Going from Cu3SbSe4 to Al0.2Ga0.8Sb, the bandgap rises from 0.31 eV to 0.94 eV. Mg3Sb1.2Bi0.8 exhibits a bandgap of 0.24 eV. Ge38Sb8I8 possesses a bandgap of about 1.16 eV. Caesium antimony chloride (Cs3Sb2Cl9) is known to have a bandgap of approximately 3.0 eV. Silver orthothioantimonite exhibits a bandgap of around 1.8 eV.